Experimental results

formula & method & band gap [eV] \\
\hline
NiO (Fm-3m, rocksalt, reflectance) & experiment & 3.8 \\